NaTcO4 (I41/a, powder) by measurement -> unit cell a = 5.342 Å, c = 11.874 Å
Mn3CuN0.95 (Pm-3m, 295 K) by measurement -> unit cell a = 3.907 Å
Zn0.3Fe0.7Cu2GeSe4 (I-42m) by measurement -> unit cell a = 5.583 Å, c = 11.118 Å
C3H3I (P-1, 190 K) by measurement -> unit cell 13.74 Å³ per atom
IrTe2 (P-3m1, trigonal 1T (CdI2-type), 300 K) by measurement -> unit cell a = 3.932 Å, c = 5.397 Å
KCuC2 (P42/mmc, powder) by measurement -> unit cell c = 7.622 Å
HoCuSi (P6/mmm) by measurement -> unit cell c = 3.68 Å
VC0.75N0.25 (Fm-3m) by measurement -> unit cell a = 4.153 Å
ZnP2 (P41212) by measurement -> unit cell a = 5.08 Å, c = 18.59 Å, 19.99 Å³ per atom
ZnH10C4S2Cl2 (P21/c, 170 K) by measurement -> unit cell 12.70 Å³ per atom
Sr2TbIrO6 (P21/c, powder, 295 K) by measurement -> unit cell a = 5.76 Å, b = 5.751 Å
SmMn2Ge1.8Si0.2 (I4/mmm) by measurement -> unit cell a = 4.052 Å, c = 10.844 Å
Nb3Bi (Pm-3n, powder) by measurement -> unit cell a = 5.32 Å
CdPo (F-43m) by measurement -> unit cell a = 6.665 Å, 37.01 Å³ per atom
ZrW2 (Fd-3m) by measurement -> unit cell a = 7.61 Å, 18.36 Å³ per atom
NbCu3S4 (P-43m) by measurement -> unit cell a = 5.5 Å